Cd2BiVO6 has an energy gap of approximately 2.78 eV. Ca5Mg4(VO4)6 is a semiconductor. Its energy gap is approximately 2.59 eV.